The band gap of KYbSiS4 is approximately 2.34 eV.

Pb3Yb has no band gap: it is a metal.

Ge2Pd2Yb has no band gap: it is a metal.

Another example is YbB6, with a band gap of 0.3 eV.

Yb2AlSi2 has no band gap: it is a metal.

The band gap of YbFe2Al10 is 0 eV, as it is metallic.